The valence and conduction bands of Ba₃SnSb₂Se₈ are separated by about 0.97 eV.

The forbidden gap of BaV₂SeO₈ is 2.13 eV.

What is the forbidden gap of Li₂BaGeSe₄? It is 2.4 eV.

The forbidden gap of Rb₂Ba(MoO₄)₂ is about 4.4 eV.

How wide is the forbidden gap in BaSrTa₂(NO₂)₂? It's around 1.95 eV.

Cu₂BaSnS₄'s forbidden gap is 1.95 eV.